| Crystal | Band gap (eV) |
|---|---|
| Mo3Ru | 0 |
| sodium molybdate (Na2MoO4) | 4.57 |
| Na2Te3Mo3O16 | 2.95 |
| HfMo2 | 0 |
| GdMo6S8 | 0 |
| InMo6Se8 | 0 |
| Rb2Ba(MoO4)2 | 4.4 |
| molybdenum nickel boride (Mo2NiB2) | 0 |
| Mo4Ru2Se8 | 1.3 |
| AlMo3 | 0 |